Cs2Hg3S4 is characterized by a bandgap of 2.81 eV.

Cu3NbS3.2Se0.8's bandgap is around 2.43 eV.